Some typical values of the energy gap are 2.09 eV for B4.3C, 0 eV for NbC0.5, 0 eV for YCoC and 0 eV for VC0.5.